Band gap
- Ti2Co: 0 eV
- Ti6Sn5: 0 eV